Values from experiment

composition, source, unit cell
BaGa2B2O7 (Cmcm), experimental, "a = 11.74 Å, b = 8.71 Å, c = 5.8 Å, 12.4 Å³ per atom"
Ag2F5 (P-1), experimental, 14.0 Å³ per atom
"ZrOsP (P-62m, powder)", experimental, "a = 6.46 Å, c = 3.84 Å"
"C26H12Cl4GaO2S12 (C2/c, 293 K)", experimental, 15.0 Å³ per atom
Mn2Sb (P4/nmm), experimental, "a = 4.08 Å, c = 6.56 Å, 18.2 Å³ per atom"
"C4H11PO6N2 (P21, 295 K)", experimental, 9.6 Å³ per atom
YbMnBi2 (P4/nmm), experimental, "a = 4.48 Å, c = 10.8 Å"
"TaB2 (P6/mmm, ceramic, AlB2-type hexagonal)", experimental, "a = 3.09 Å, c = 3.25 Å"
ReRh3 (P63/mmc), experimental, "a = 2.72 Å, c = 4.35 Å"
"InAs0.7P0.3 (F-43m, 300 K)", experimental, a = 6.01 Å
AgGdMo2O8 (I-4), experimental, "a = 5.25 Å, c = 11.52 Å"
LaMgTl (P-62m), experimental, "a = 7.81 Å, c = 4.78 Å"
"YMnSi (P4/nmm, powder)", experimental, "a = 3.98 Å, c = 7.15 Å"
"C16H15O4S (P-1, 100 K)", experimental, 9.8 Å³ per atom
"AgCN2H3 (Pbcm, 150 K)", experimental, "a = 3.9 Å, b = 15.73 Å, c = 5.32 Å, 11.7 Å³ per atom"
"Bi2Te3 (R-3m, rhombohedral layered, hexagonal setting)", experimental, "a = 4.39 Å, c = 30.48 Å"
CaFe2As1.975P0.025 (I4/mmm), experimental, "a = 3.9 Å, c = 11.71 Å"
AgHgAsS3 (Cc), experimental, b = 11.29 Å
"SrRuO3 (Pnma, powder, orthorhombic perovskite, Pnma setting)", experimental, "a = 5.53 Å, b = 7.85 Å, c = 5.57 Å"
YTlPd (P-62m), experimental, "a = 7.75 Å, c = 3.75 Å, 21.7 Å³ per atom"
TaV2 (Fd-3m), experimental, "a = 7.16 Å, 15.3 Å³ per atom"
"Ba2CuWO6 (I4/m, powder)", experimental, "a = 5.57 Å, c = 8.63 Å"
"FeSe (P4/nmm, powder, tetragonal PbO-type, 300 K)", experimental, a = 3.77 Å
YZnPd2 (P63/mmc), experimental, "a = 4.37 Å, c = 8.91 Å"
"C10H10Cl4N2Pt (C2/m, 173 K)", experimental, b = 11.7 Å
"CsTb2Ag3Se5 (Cmcm, 153 K)", experimental, "a = 4.28 Å, b = 15.43 Å, c = 17.43 Å"
"BiTe2Pb2AuS3 (Pmmn, 293 K)", experimental, "a = 4.1 Å, b = 12.37 Å, c = 9.34 Å, 26.3 Å³ per atom"
"Zn2.73Al0.18N2 (Ia-3, film)", experimental, a = 9.59 Å
HPbClO (Pnma), experimental, "a = 7.11 Å, b = 4.02 Å, c = 9.7 Å, 17.3 Å³ per atom"
PdBr2 (C2/c), experimental, 27.4 Å³ per atom
"Ba7GeB3BrO13 (Pbam, 296 K)", experimental, "a = 7.48 Å, b = 20.38 Å, c = 11.18 Å, 17.0 Å³ per atom"
Mn0.192Fe1.808AlB2 (Cmmm), experimental, "a = 2.93 Å, b = 11.03 Å, c = 2.88 Å"